Values from experiment

AgCl (Fm-3m): Migration energy (barrier to hopping) of a divacancy, a bound pair of vacancies rather than a single vacancy, in quenched AgCl by measurement -> value 1 eV
YVO4 (I41/amd, 295 K): Optical absorption edge of scheelite-type (I41/a) YVO4 just after the room-temperature transition from zircon (I41/amd) near 7.5 GPa, down from 3.87 eV in the zircon phase by measurement -> value 2.77 eV
CaO (Fm-3m): Activation energy (approximate) for hopping among the six equivalent tetragonal orientations of the neutral centre formed by an electron trapped at a substitutional H- ion on an O site in CaO, above 20 K by measurement -> value 0.007 eV
C (R-3m): Formation energy of one carbon vacancy in graphite (energy cost, positive; uncertainty 0.5 eV), from Thrower and Mayer's 1978 review of experiments by measurement -> value 7 eV
NaCl (Fm-3m, 77 K): Peak photon energy of the UV-excited emission from excitons localised at isolated Br- ions (monomers) in NaCl crystals with 1 to 10 mol% NaBr, at liquid-nitrogen temperature; a relaxed, Stokes-shifted impurity luminescence, not the band gap or a shift of it by measurement -> value 4 eV
LiNbO3 (R3c): Approximate migration enthalpy (hopping barrier, not a formation energy) for Nb-vacancy-mediated transport of Nb on the Nb sublattice of Li2O-rich LiNbO3, about 3 eV, from Ta tracer diffusion at 1000-1100 °C; the Nb-vacancy mechanism is assigned through a defect model by measurement -> value 3 eV
AlN (P63mc, film): Room-temperature band-gap bowing parameter b of wurtzite Al(1-x)Ga(x)N over the whole range x = 0 to 1, with Eg = (1-x)Eg(AlN) + x Eg(GaN) - b x(1-x); positive b means the gap lies below the straight line by measurement -> value 0.9 eV
KBr (Fm-3m): Photon energy of the Tl+ A band (the lowest Tl+ transition, inside the host gap) in Tl-doped KBr single crystals, from the maximum of the excitation spectrum of the Tl+ luminescence; Tl amount not stated by measurement -> value 4.7 eV
GaSe (P-6m2, 295 K): Height above the valence band maximum of the deeper level tentatively assigned to the gallium vacancy (second charge state), from a sub-gap optical absorption threshold at 295 K in electron-irradiated GaSe by measurement -> value 0.61 eV
Co (P63/mmc): Interaction energy of a nearest-neighbour pair of substitutional Fe atoms in Co, extrapolated to zero Fe content (positive means the Fe atoms repel); uncertainty 0.0055 eV by measurement -> value 0.0276 eV
GaSe (P-6m2): Binding energy (positive is below the Fermi level) of the main Mn 3d peak within the valence band, for Mn2+ replacing Ga in the top layers of a GaSe crystal (under one monolayer of Mn, diffused in at 400 degC) by measurement -> value 4.5 eV
ZnSe (F-43m, 4.2 K): Photon energy of the internal 4T1 to 6A1 emission of Mn2+ on the Zn site, below the band gap, in ZnSe with 0.01% of Zn replaced by Mn, at 4.2 K (a transition within the 3d shell, not a band gap) by measurement -> value 2.13 eV
CdTe (F-43m): Position above the valence-band maximum of the deep acceptor level assigned to Bi on a Te site in CdTe, seen only in the more heavily Bi-doped crystals by measurement -> value 0.3 eV
Fe3Si (Fm-3m): Effective formation enthalpy of a thermal vacancy in stoichiometric D03 Fe3Si in the paramagnetic state (positive = energy cost; sublattice not specified) by measurement -> value 0.74 eV
CdSe (F-43m, film, 80 K): Band-gap bowing parameter C of zinc-blende Be(x)Cd(1-x)Se, with Eg = (1-x)Eg(CdSe) + x Eg(BeSe) - C x(1-x), so positive C means the gap lies below the straight line from CdSe to BeSe. Estimated from low-temperature photoluminescence of a 100 nm layer with x about 0.46, together with thin quantum wells uncorrected for strain and confinement by measurement -> value 4.5 eV
GaAs (F-43m, film): Allowed direct gap (valence-band top to the Gamma-derived conduction state, above the minimum gap) of the (GaAs)3/(AlAs)3 (001) superlattice (n = 3) by measurement -> value 2.18 eV